Experimental results

- ZnGeP2 (I-42d, at 2000 nm, along c): refractive index (lab-measured) 3.1889
- SrCO3 (Pnma, powder, at 589 nm, greatest principal value): refractive index (lab-measured) 1.667
- Tl2CoS2O14H12 (P21/c, powder, at 589 nm, middle principal value): refractive index (lab-measured) 1.613
- Lu3Al5O12 (Ia-3d, at 410 nm): refractive index (lab-measured) 1.869
- NaSi2(HO2)3 (Fdd2, at 589 nm, middle principal value): refractive index (lab-measured) 1.507
- Cs2CuS2O14H12 (P21/c, powder, at 589 nm, least principal value): refractive index (lab-measured) 1.504
- ScAl9N10 (P63mc, 136 nm, at 300 nm, in the basal plane): refractive index (lab-measured) 2.4
- HgO (Pnma, at 671 nm, middle principal value): refractive index (lab-measured) 2.45
- Na2.99Ca0.01Sr0.01Ce1.11La0.62Nd0.22Pr0.07C4O12F1.17 (P63/mmc, at 589 nm, in the basal plane): refractive index (lab-measured) 1.728
- CdCO3 (R-3c, at 589 nm, along c): refractive index (lab-measured) 1.605
- KH2PO4 (I-42d, at 546 nm, along c, 293 K): refractive index (lab-measured) 1.4698
- SrSiO3 (C2/c, at 589 nm, greatest principal value): refractive index (lab-measured) 1.637